HgBi2S4 is a semiconductor with a band gap of about 1.41 eV.

Bi6Tl3 has a band gap of 0 eV. It is a metal.